AgLu
Bandgap: 0 eV

ZnLu2S4
Bandgap: 3.7 eV

Ba3Lu4O9
Bandgap: 5.64 eV

LuRu2
Bandgap: 0 eV